With a band gap of 3.8 eV, BaTi(PO4)2 is a wide-gap material.

The band gap of gadolinium copper oxide (Gd2CuO4) (1.41 eV) is narrower than that of Nb3O7F (3.39 eV).

Take the band gap of Sr2ZnMoO6 to be 2.7 eV.

For Lu0.5Tm0.5VO4, E_g = 3.66 eV.

E_g(silicon dioxide) = 9.0 eV.

Sr2CaWO6 exhibits a band gap of around 3.6 eV.

The band gap of europous oxide (EuO) (1.12 eV) is narrower than that of strontium magnesium molybdate (2.7 eV).

The accepted value for the band gap of terbium(IV) oxide is approximately 2.0 eV.